| formula | value [Å per at.% Al], measured |
|---|---|
| Cu (Fm-3m): Slope of the cubic lattice constant of fcc Cu with substitutional Al content (Vegard coefficient), from a straight-line fit to the measurements of Cain et al.; positive means the lattice expands | 0.0026 |
| Cu (Fm-3m): Slope of the cubic lattice constant of fcc Cu with substitutional Al content (Vegard coefficient), from a straight-line fit to the measurements of Seshadri et al.; positive means the lattice expands | 0.0031 |